Values from experiment

compound	unit cell (measured)
TiFe0.7Ni0.3 (Pm-3m)	a = 2.99 Å
FeH9C5Br4N2 (P21, 298 K)	15.6 Å³ per atom
Fe1.04Te0.95Se0.05 (P4/nmm, 300 K)	a = 3.82 Å, c = 6.26 Å
Ba3Fe2TeO9 (P63/mmc, 6-layer polytype, 3 K)	a = 5.75 Å, c = 14.17 Å
Sr2TaAlO6 (Fm-3m, polycrystal)	a = 7.79 Å
Ir0.67Cr0.33O2 (P42/mnm, 90 nm)	a = 4.48 Å, c = 3.09 Å
Ti0.023Cr2.002Se3 (R-3, doped, rhombohedral, Cr-vacancy-ordered NiAs-type, (hexagonal setting)	c = 17.4 Å
YRh3B0.5C0.5 (Pm-3m)	a = 4.15 Å
C7H5NdO7S (P-1, 293 K)	10.9 Å³ per atom
K4Ge2Au7 (R-3m)	a = 6.41 Å, c = 27.91 Å, 25.5 Å³ per atom
Mn0.333Sb0.667O2 (P42/mnm)	a = 4.71 Å, c = 3.13 Å
GaAsO4 (P3121, 293 K)	a = 4.99 Å, c = 11.37 Å, 13.6 Å³ per atom
MgHOF (Pnma)	a = 10.13 Å, b = 3.07 Å, c = 4.68 Å, 9.1 Å³ per atom
ThTi2O6 (C2/m)	a = 9.82 Å, b = 3.82 Å, c = 7.04 Å
ScNiBi (F-43m, half-Heusler (MgAgAs type))	a = 6.19 Å
BaNd2PdO5 (P4/mbm)	a = 6.74 Å, c = 5.9 Å, 14.9 Å³ per atom
HoPO4 (I41/amd)	a = 6.88 Å, c = 6.02 Å
Al2Si2H4O9 (P1, powder, 1.5 K)	c = 7.39 Å
TaO2F (Pm-3m)	a = 3.9 Å
Tl2TeI6 (P21/c)	40.1 Å³ per atom
TmCuAs2 (P4/nmm, 295 K)	a = 3.85 Å, c = 9.78 Å, 18.2 Å³ per atom
La3Cu3Sb4 (I-43d)	a = 9.83 Å
NpSb (Fm-3m)	a = 6.25 Å, 30.6 Å³ per atom
PuSb (Fm-3m)	a = 6.24 Å, 30.4 Å³ per atom